Band gap
- Ag₂PbSiS₄: 1.87 eV
- yttrium monosilicide: 0 eV
- chromium monosilicide (CrSi): 0 eV
- Mn0.47Zn0.53SiN2: 3.8 eV